Reported measurements

SrCuSb (P63/mmc, polycrystal, 99% dense, 295 K) by measurement -> shear modulus 35 GPa
NaF (Fm-3m, 298 K) by measurement -> shear modulus 31.4 GPa
Au (Fm-3m) by measurement -> shear modulus 27 GPa
LaAl0.25Ni4.75 (P6/mmm, 0 K) by measurement -> shear modulus 60.21 GPa